Y2O2Bi is a metal ($E_g$ = 0 eV). YFeO3 exhibits a band gap of approximately 2.6 eV. YFe2Ge2 is a metallic conductor, and has no band gap. The band gap of Fe3Si5Y2 is 0 eV, as it is metallic. YVSe2O8's band gap is 2.7 eV. What is the band gap of YZn? It has none, as it is a metal. Take the band gap of Y2Mo4O15 to be 3.5 eV. What is the band gap of Ru2Y? It has none, as it is a metal. AgY is a metal ($E_g$ = 0 eV). What is the band gap of Y2S3? It is 2.58 eV.